Eg(SrCd2P2) = 1.29 eV. Sr2SiS4 is a wide-gap material whose bandgap is around 4.35 eV. Strontium oxide is known to have a bandgap of around 5.8 eV. SrIr2 has a bandgap of 0 eV. It is a metal.